KCdCO3F is an insulator. Its band gap is 5.11 eV. KCu3S2 possesses a band gap of 1.46 eV. The band gap in K2CdSnS4 amounts to around 2.2 eV. KInSnS4 is known to have a band gap of around 2.3 eV. KHgSbSe3 (E_g = 1.85 eV) is a semiconductor. KTaO3 (perovskite) is a wide-gap material. Its band gap is around 3.57 eV. What is the band gap of KCu4S3? It has none, as it is a metal. Another example is K3AgSn3Se8, with a band gap of around 1.8 eV. The band gap in KSbS2 amounts to 1.67 eV. How wide is the band gap in KHgSb? It's around 0.2 eV.